Experimental results

[measured] Bi2BrClO2 (P4/nmm): unit cell = a = 3.904 Å
[measured] Mg2SiO4 (Pnma, powder, 298 K): unit cell = a = 10.196 Å
[measured] Yb5Si4 (Pnma, 293 K): unit cell = a = 7.263 Å, b = 14.781 Å, c = 7.703 Å, 22.97 Å³ per atom
[measured] KCeSe2 (R-3m, 300 K): unit cell = c = 22.776 Å